With a band gap of about 3.09 eV, K2BaSnS4 is a wide-gap material. For MnGa2S4, the band gap is 3.47 eV. The band gap in BaAl2S4 amounts to 4.1 eV. CoSbS is a semiconductor. Its band gap is about 0.69 eV.